LiInO₂
Gap: 4.0 eV

AgIn0.95Sn0.05O2
Gap: 2.05 eV

InAs0.76P0.24
Gap: 0.61 eV

NaInS₂
Gap: 2.3 eV

InTe
Gap: 0.22 eV

In1.6Ga0.4HgSe4
Gap: 1.69 eV